Researchers measured Fe0.7Mg0.2Mn0.1O2H2 (P-3m1, at 589 nm, along c) and found that its refractive index is 1.722.
When ZnSe (F-43m, polycrystal, at 600 nm, 293 K) is measured, the refractive index is 2.6138.
Researchers measured ZnP2 (P41212, at 632.8 nm, along c, 293 K) and found that its refractive index is 3.115.
When As2S3 (P21/c, at 671 nm, greatest principal value) is measured, the refractive index is 3.02.
When LiFePHO5 (P-1, at 589 nm, middle principal value) is measured, the refractive index is 1.81.
Researchers measured Hg2Cl2 (I4/mmm, at 671 nm, along c) and found that its refractive index is 2.601.
Researchers measured KCdCl3 (Pnma, powder, at 589 nm, middle principal value) and found that its refractive index is 1.708.
When Zn0.97Mg0.014Fe0.01Ca0.006CO3 (R-3c, at 589 nm, along c) is measured, the refractive index is 1.6212.
When Al2O3 (R-3c, in the basal plane) is measured, the refractive index is 1.754.
When Ba0.872Ca0.983Sr0.147C2O6 (P321, at 589 nm, along c) is measured, the refractive index is 1.527.
Researchers measured Fe2O3 (R-3c, at 671 nm, in the basal plane) and found that its refractive index is 3.01.
When CdSiP2 (I-42d, at 1064 nm, along c) is measured, the refractive index is 3.11.
When BaCa(CO3)2 (P21/m, at 589 nm, middle principal value) is measured, the refractive index is 1.684.
Researchers measured LiF (Fm-3m, at 589 nm) and found that its refractive index is 1.3915.
When ZnSiAs2 (I-42d, at 2000 nm, in the basal plane) is measured, the refractive index is 3.2405.
Researchers measured Al0.74Ga1.26O3 (R-3c, in the basal plane) and found that its refractive index is 1.865.
Researchers measured Fe2.9Mg0.1P2H8O12 (P21/c, at 589 nm, greatest principal value) and found that its refractive index is 1.688.
When ZnS (P63mc, at 600 nm, along c, 295 K) is measured, the refractive index is 2.368.
When K2SO4 (Pnma, at 632.8 nm, greatest principal value) is measured, the refractive index is 1.4959.
When K2MgS2O14H12 (P21/c, powder, at 589 nm, middle principal value) is measured, the refractive index is 1.462.
When K3NaS2O8 (P-3m1, powder, at 589 nm, in the basal plane) is measured, the refractive index is 1.494.
When HgS (P3121, at 2000 nm, along c, 295 K) is measured, the refractive index is 2.9194.
When CoCO3 (R-3c, powder, at 589 nm, in the basal plane) is measured, the refractive index is 1.854.
When CaMgAsO4F (C2/c, at 589 nm, middle principal value) is measured, the refractive index is 1.66.